Li2CuMo2O8 possesses a bandgap of approximately 1.54 eV. Li2SrMn2N2 has no bandgap: it is a metal. The valence and conduction bands of Li3Sb (hexagonal) are separated by around 1.0 eV. LiGa2Ir has no bandgap: it is a metal. Li2W2O7 possesses a bandgap of approximately 4.03 eV. The valence and conduction bands of LiGaO2 are separated by around 5.6 eV.